The valence and conduction bands of ScBr₃ are separated by about 3.5 eV.

E_g(ScPdSb) = 0.23 eV.

Sc₂O₃ has a band gap of 6.0 eV.

E_g(AgScO₂) = 3.8 eV.